CuGaSnSe4 possesses a band gap of 1.42 eV. The band gap of CuGaS1.5Se0.5 is 2.29 eV. With a band gap of around 3.29 eV, Na2Ga2GeS6 is a wide-gap material. The accepted value for the band gap of Ga0.6In0.4As is about 0.9 eV. GaAs0.4P0.6 exhibits a band gap of approximately 2.1 eV. The accepted value for the band gap of Li0.95Zn0.05Ge1.95Ga0.05N3 is 3.81 eV. CuAl0.5Ga0.5O2 is a semiconductor. Its band gap is 2.84 eV. BGSe has a band gap of approximately 2.64 eV. The band gap of Na2Ga2SiS6 is around 3.93 eV. How wide is the band gap in PbGa2S4? It's about 2.38 eV.